The bandgap of Te2Br is 0.6 eV.

Cs2Te ($E_g$ = 3.3 eV) is a wide-gap material.

Hg2GeTe4 is known to have a bandgap of 0.4 eV.

With a bandgap of 3.8 eV, Sr2CdTeO6 is a wide-gap material.